Bi2Te1.5S1.5 is characterized by a band gap of 0.2 eV.

BiSI has a band gap of 1.63 eV.

What is the band gap of PbBi₂Se₄? It is around 0.32 eV.

What is the band gap of AgBiSeO? It is about 0.95 eV.

The band gap of RhBi₂ is 0 eV, as it is metallic.

For DyBi, the band gap is zero.

BaBiClO₂ is characterized by a band gap of around 3.71 eV.

Bi₂Te₂S is a narrow-gap material. Its band gap is 0.22 eV.

With a band gap of 1.58 eV, C₂₄H₅₆BiI₉N₄ is a semiconductor.

Bi₁₂O₁₅Cl₆'s band gap is about 2.54 eV.